CeNbO4
Band gap: 3.25 eV

Ce5Rh4
Band gap: 0 eV

CeMg
Band gap: 0 eV

CeZn
Band gap: 0 eV

CeRuSiH
Band gap: 0 eV

CeO2
Band gap: 3.2 eV

CeMg2
Band gap: 0 eV

KCuCe2S6
Band gap: 1.8 eV

CePtSi3
Band gap: 0 eV

CeAgSb2
Band gap: 0 eV